Measured properties

As measured, LaLuO3 (Pnma) is found to have a Ce3+ absorption energy of 3.71 eV.